Measured properties

composition	unit cell (lab-measured)
KBH5C5NOF4 (Pbcm, 98 K)	a = 8.56 Å, b = 13.87 Å, c = 6.98 Å, 11.5 Å³ per atom